Table 2. Band gap of some solids
Material	$E_g$ (eV)
CuIn0.88Ga0.12Se2	1.02
Ga0.4In1.6Se3	2.04
CeAl2Ga2	0
URuGa	0